| Compound | Band-gap energy (eV) |
|---|---|
| PbGa₂GeS₆ | 2.37 |
| RbBiGeS₄ | 2.23 |
| PbGeS₃ | 2.57 |
| SrCdGeSe₄ | 1.9 |
| germanium diiodide (GeI₂) | 2.59 |
| Hg₂GeTe₄ | 0.4 |
| ZGP | 2.2 |
| Tl₂Ge₂Se₅ | 2.0 |
| Li₂PbGeS₄ | 2.41 |
| Sr₃Ge₂O₄Se₃ | 2.96 |